For CrCl3, the bandgap is around 3.0 eV. The accepted value for the bandgap of CrAg(PS3)2 is around 1.32 eV. Cr7C3 is a metallic conductor, and has no bandgap. The bandgap in CrSiTe3 amounts to 0.4 eV. What is the bandgap of SrCrO4? It is 2.44 eV. Consider CrO3, which has a bandgap of 2.0 eV.